The band gap of TiBe2 is 0 eV, as it is metallic. Another example is Zn0.59Be0.41Se, with a band gap of approximately 3.64 eV. CrBe12 is metallic, so its band gap is 0 eV. Cd0.95Be0.05Te is a semiconductor whose band gap is 1.64 eV. The band gap of OsBe2 is 0 eV, as it is metallic. The accepted value for the band gap of Cd0.97Be0.03Te is 1.61 eV. The band gap in BeS amounts to around 5.5 eV. The valence and conduction bands of BaHgSe2 are separated by approximately 1.56 eV. The band gap of BaSe3 is approximately 1.6 eV. For Ba2As2Se5, E_g = 1.45 eV.